[measured] SrGe2B2O8 (Pnma, 293 K): unit cell = a = 8.262 Å, b = 8.108 Å, c = 9.151 Å, 11.79 Å³ per atom
[measured] Na0.80Ga4.66Ti0.34O8 (C2/m, powder, monoclinic beta-Ga2O3-type intergrowth, n = 5): unit cell = a = 12.361 Å, b = 3.001 Å, c = 9.363 Å
[measured] KSn2P3O12 (R-3, 296 K): unit cell = a = 8.338 Å, c = 23.551 Å, 13.13 Å³ per atom
[measured] Zn0.84Cu0.16Te (F-43m, film): unit cell = a = 6.089 Å
[measured] Ni3Mo (Pmmn): unit cell = a = 4.228 Å, b = 5.064 Å, c = 4.448 Å, 11.90 Å³ per atom
[measured] Hg2SO4 (P2/c): unit cell = a = 6.28 Å, b = 4.427 Å, c = 8.367 Å
[measured] Li2ZnCl4 (Fd-3m): unit cell = a = 10.346 Å, 19.77 Å³ per atom
[measured] Nb3Si (P42/n): unit cell = a = 10.224 Å, c = 5.189 Å, 16.95 Å³ per atom
[measured] Li3NbO4 (I23): unit cell = a = 8.429 Å, 9.36 Å³ per atom
[measured] CsSbP2O8 (P-3, 293 K): unit cell = a = 4.825 Å, c = 9.226 Å, 15.50 Å³ per atom
[measured] CsHS2O7 (P-1): unit cell = a = 5.376 Å, b = 7.847 Å, c = 8.679 Å
[measured] SbOF (Pnma): unit cell = a = 8.873 Å, b = 4.099 Å, c = 5.483 Å, 16.62 Å³ per atom
[measured] ZrIN (Pmmn): unit cell = a = 4.114 Å, b = 3.724 Å, c = 9.431 Å
[measured] ZrO2 (P21/c, powder): unit cell = a = 5.147 Å, b = 5.204 Å, c = 5.313 Å
[measured] Ge (Fd-3m): unit cell = a = 5.657 Å, 22.63 Å³ per atom
[measured] PbZr0.52Ti0.48O3 (P4mm, tetragonal perovskite, 325 K): unit cell = a = 4.044 Å, c = 4.138 Å
[measured] Pr2NCl3 (Ibam): unit cell = a = 13.531 Å, b = 6.851 Å, c = 6.107 Å
[measured] GaTa4Se8 (P-421m, tetragonal distorted lacunar spinel, 10 K): unit cell = a = 10.344 Å, c = 20.688 Å
[measured] NiH14SO11 (P212121): unit cell = a = 6.758 Å, b = 11.768 Å, c = 12.021 Å, 8.85 Å³ per atom
[measured] Gd2Zr2O7 (Fm-3m): unit cell = a = 5.267 Å
[measured] La2Fe2S2O3 (I4/mmm, powder, 295 K): unit cell = a = 4.04 Å, c = 17.88 Å
[measured] TbCo9Si4 (I4/mcm, polycrystal, 295 K): unit cell = a = 7.75 Å, c = 11.479 Å
[measured] CdTeMoO6 (P-421m): unit cell = a = 5.284 Å, c = 9.059 Å, 14.05 Å³ per atom
[measured] Ir0.835Mo0.165 (Fm-3m): unit cell = a = 3.845 Å
[measured] SrB2O4 (Pbcn, 293 K): unit cell = a = 12.014 Å, b = 4.339 Å, c = 6.586 Å, 12.26 Å³ per atom
[measured] Nb3Pt (Pm-3n): unit cell = a = 5.155 Å
[measured] GdSn1.1Ge0.9 (Cmcm, ZrSi2-type orthorhombic, 300 K): unit cell = a = 4.301 Å, b = 16.484 Å, c = 4.094 Å
[measured] Ho4NiMg (F-43m): unit cell = a = 13.552 Å
[measured] NaSbO3 (Fd-3m): unit cell = a = 10.2 Å, 13.27 Å³ per atom
[measured] P4S3I2 (Pnma): unit cell = a = 9.399 Å, b = 16.343 Å, c = 6.657 Å, 28.40 Å³ per atom
[measured] VNi2Sn (Fm-3m): unit cell = a = 6.035 Å, 13.74 Å³ per atom
[measured] Al3Fe2Si (Fd-3m): unit cell = a = 10.806 Å